The accepted value for the band gap of MgNb2O6 is about 4.2 eV. The accepted value for the band gap of Nb2Sn2O7 is approximately 2.3 eV. Another example is Na0.5Bi2.5Nb2O9, with a band gap of 3.46 eV. Nb0.875Ti0.125 is a metallic conductor, and has no band gap.